| composition | melting point [K], experimental |
|---|---|
| SrHfO3 (Pm-3m, polycrystal) | 3200 |
| TlSbS2 (P-1) | 757 |
| Sr3WO6 (Fm-3m) | 2498 |
| CaO (Fm-3m) | 3222 |